RhSn2 is a metallic conductor, and has no band gap.

Eg(Nb2Sn2O7) = 2.3 eV.

Cs2SnGeBr6's band gap is 1.9 eV.

The band gap of AgInSnSe4 (0.94 eV) is narrower than that of TaIrSn (2.4 eV).

Sn2P2Se6 is a semiconductor whose band gap is 1.73 eV.

EuCu2SnSe4 is a semiconductor. Its band gap is about 1.55 eV.

Pb2.2Sn0.8O4 has a band gap of 2.5 eV.

Cu2ZnSn0.8Si0.2Se4 is a semiconductor whose band gap is 1.3 eV.

For SnS1.4Se0.6, the band gap is around 1.65 eV.